Values from experiment

[measured] Cs2CuCl4 (Pnma): Néel temperature = 0.62 K
[measured] PrCo2P2 (I4/mmm, of the Co moments, for Co): Néel temperature = 305 K